Band gap
- CsInSnS4: 2.92 eV
- In0.14Ga0.86Sb: 0.55 eV